The band gap of La5Ge3 is 0 eV, as it is metallic.

LaNiPO has a band gap of 0 eV. It is a metal.

LaIrAs has no band gap: it is a metal.

What is the band gap of LiLaSiS4? It is approximately 3.71 eV.